Some typical values of the gap are 0 eV for Zn and 1.99 eV for ZnCd2Se3.